For GeAs, the gap is approximately 0.8 eV. The gap of Cr₂GeC is 0 eV, as it is metallic. BaGe₇P₁₂ is a semiconductor with a gap of approximately 1.6 eV. The gap in Sr1.3Pb0.7GeSe4 amounts to 1.65 eV.